Gd₂S₃ has a band gap of around 2.55 eV. The accepted value for the band gap of YbS is 1.0 eV. The band gap is 1.9 eV in AgInS₂ (chalcopyrite), against 1.64 eV in Pb₂As₂S₅. CeRu₃B₂ is a metal (Eg = 0 eV). What is the band gap of Al₂Ru? It is about 0.3 eV. How wide is the band gap in RuP₄? It's approximately 0.38 eV. Going from RuSi0.5Ge0.5 to Sr(RuO₃)₂, the band gap rises from 0.2 eV to 0.4 eV. Take the band gap of RuS1.95 to be 1.36 eV.